For Li₆PS₅Cl, the gap is 3.88 eV. Eg(LiNb0.11Ta0.89O3) = 4.01 eV.